Band gap
- NiNb3S6: 0 eV
- CoSbS: 0.69 eV
- K10Zn4Ge4S17: 3.34 eV
- ScTlS2: 1.51 eV
- BiAgOS: 1.5 eV
- SnS: 1.08 eV
- BaCuSF: 3.2 eV
- S: 2.6 eV
- CdMo6S8: 0 eV
- Ag1.5Cu1.5PS4: 2.37 eV